K2Ag2SnSe4 is a semiconductor whose energy gap is 1.8 eV.

It takes 2.95 eV to lift an electron across the energy gap of KThCuS3.

KH3(SeO3)2 has a 4.88 eV energy gap.

It takes 10.8 eV to lift an electron across the energy gap of KF.

Na2KSb is characterized by an energy gap of about 1.0 eV.

K2PtI6 has a 1.36 eV energy gap.